Cu2CdGeS3.2Se0.8 is a semiconductor with a band gap of around 1.88 eV. CdLa2O2Se2 is a wide-gap material whose band gap is 3.3 eV.